SrHgGeSe₄ is a semiconductor with a gap of approximately 2.42 eV.

GeS0.63Se0.37 is a semiconductor with a gap of about 1.42 eV.

Another example is BeGeN₂, with a gap of 4.9 eV.

Cu2.09Zn1.06Ge0.95Se4 has a 1.31 eV gap.

Another example is GeS0.39Se0.61, with a gap of 1.33 eV.

Cu₂GeS₃ is a semiconductor. Its gap is 1.59 eV.